Gap
- Na2In2GeSe6: 2.47 eV
- InGaZn9O12: 3.02 eV